Some typical values of the band gap are 1.09 eV for CuInS0.8Se1.2 and 1.35 eV for HfS0.51Se1.49.